The band gap is 2.58 eV for CdGaInS4, 1.99 eV for In0.4Ga1.6HgSe4, 1.54 eV for Ga0.2In0.8P, 3.98 eV for Ga1.4In0.6O3, 2.8 eV for BaIn2O4 and 2.28 eV for CdIn2S4.